[measured] MgB2 (P6/mmm, polycrystal): Resistivity ratio rho(300 K)/rho(40 K) of dense polycrystalline MgB2 under 1.5 GPa of hydrostatic compression (not biaxial strain); the ratio rises linearly with pressure, to 2.05 at 9.0 GPa: value = 1.93 1 (ratio of resistivities)